Experimental results

formula & method & unit cell \\
\hline
Sr0.6Ca0.4FeO2 (P4/mmm) & experiment & a = 3.958 Å, c = 3.38 Å \\
BH11C4N2F4 (Pc, 295 K) & experiment & 8.32 Å³ per atom \\
C3H3Cl (P-1, 190 K) & experiment & 11.17 Å³ per atom \\
Na2CrF4 (P21/c) & experiment & a = 3.348 Å \\
AlAu4 (P213) & experiment & a = 6.902 Å, 16.44 Å³ per atom \\
BaTiO3 (R3m) & experiment & a = 5.655 Å, c = 6.955 Å, 12.84 Å³ per atom \\
ZrS1.5Se0.5 (P-3m1) & experiment & c = 5.925 Å \\
TiS (R-3m) & experiment & a = 3.417 Å, c = 26.455 Å, 14.86 Å³ per atom \\